The valence and conduction bands of Pb3O4 are separated by around 2.14 eV.

The conduction band of Ba2Sb2O2S3 lies 2.78 eV above its valence band.